Laboratory data

## KO3 (I4/mcm)
Experimental results
unit cell: a = 8.597 Å, c = 7.08 Å, 16.35 Å³ per atom